SrAl2O4 is an insulator. Its gap is around 6.5 eV.

Be3Al2Si6O18's gap is about 8.9 eV.